The band gap is 0 eV for Rh₃Th₇, 0 eV for Pr₂Rh₃Ge₅, 0 eV for LaRhSi and 0 eV for RhY₃.